BiFeWO₆ possesses a bandgap of 2.35 eV.

How wide is the bandgap in Gd₃WO₆Cl₃? It's around 3.65 eV.

TmV₂BiO₈'s bandgap is approximately 2.61 eV.

V₂GeC is metallic, so its bandgap is 0 eV.

Consider YbVO₄, which has a bandgap of about 3.79 eV.

VB₂ is a metallic conductor, and has no bandgap.

The valence and conduction bands of Ca₂V₂O₇ are separated by 2.67 eV.

CuV₂S₄ has a bandgap of 0 eV. It is a metal.

V₄O₇ has a bandgap of 0.15 eV.

V₁₁Ge₈ is metallic, so its bandgap is 0 eV.